For C₂₂H₂₂N₂O₂S₂, the band gap is 2.73 eV.

Ba1.764H2.529I and K₂HC₃N₃O₃ have band gaps of 3.1 and 4.94 eV, respectively.

The conduction band of Mn₃As₂H₂₆S₈N₁₀ lies 2.46 eV above its valence band.

For H₂, the band gap is about 15.0 eV.

For KH₂PO₄, E_g = 7.0 eV.

What is the band gap of Ba1.812H2.618Br? It is 3.1 eV.

E_g(H₄Pb₃C₄Br₄O₄) = 3.71 eV.

LaH₂ is a metal, with no band gap.

How wide is the band gap in C₁₈H₁₀Cl₂O₂S₂? It's 2.08 eV.